Reported measurements

Researchers measured Co3B (Pnma, nanostructure, 5 K) and found that its saturation moment per atom is 0.76 μB.
Researchers measured USeS (Pnma) and found that its saturation moment per atom is 0.5 μB.
Researchers measured YbBi2ClO4 (P4/mmm, powder, tetragonal P4/mmm, 0.4 K) and found that its saturation moment per atom is 0.23 μB.
When DyNi5Ge3 (Pnma, orthorhombic YNi5Si3-type, along b, 1.8 K) is measured, the saturation moment per atom is 1 μB.
Researchers measured MnSbPt (F-43m, polycrystal, 100 K) and found that its saturation moment per atom is 1.4 μB.